PrO₂ is known to have a forbidden gap of around 2.0 eV.

The forbidden gap of Pm is 0 eV, as it is metallic.